Ba4Ge3S9Cl2 (Eg = 2.91 eV) is a semiconductor. Ba2InO3F possesses a gap of 4.28 eV. Take the gap of BaHfN2 to be 2.17 eV. For BaNbO2N, Eg = 1.7 eV. Barium aluminum oxide (BaAl2O4) is an insulator whose gap is around 5.8 eV. BaAu2S2 is a semiconductor with a gap of approximately 2.49 eV. The gap of Ba8Si46 is 0 eV, as it is metallic. BaFe4As12 has a gap of 0 eV. It is a metal. BaCu2S2 is characterized by a gap of approximately 2.3 eV. The conduction band of BaHgSnS4 lies about 2.77 eV above its valence band.